Band-gap energy
- Cs3Sb1.86Bi0.14Cl9: 2.88 eV
- ZnSb2O6: 3.38 eV
- Tl7Sb2: 0 eV
- CdSb: 0.45 eV
- Cs3Bi0.96Sb1.04Br9: 2.47 eV
- K2CsSb: 1.0 eV
- Sb2Os: 0.2 eV
- Ti3Sb: 0 eV
- BaGa2Sb2: 0.35 eV
- InSb: 0.17 eV